For BaAlBO₃F₂, the gap is around 7.52 eV. Titanium aluminide has a gap of 0 eV. It is a metal.